Band gap
- Nb8Cu2O21: 1.65 eV
- GaNb4S8: 0.13 eV